lithium metagermanate (Li2GeO3)
Band-gap energy: 6.0 eV

dilithium tungstate (Li2WO4)
Band-gap energy: 4.1 eV

lithium hexatitanate (Li2Ti6O13)
Band-gap energy: 3.52 eV

Li2Pd3B
Band-gap energy: 0 eV

lutetium lithium fluoride
Band-gap energy: 11.0 eV

LiC12
Band-gap energy: 0 eV

Li2ZnGeS4
Band-gap energy: 4.07 eV

LiLa3GeS7
Band-gap energy: 3.02 eV

lithium gallium nitride (Li3GaN2)
Band-gap energy: 4.15 eV

Li2ZnSiS4
Band-gap energy: 3.9 eV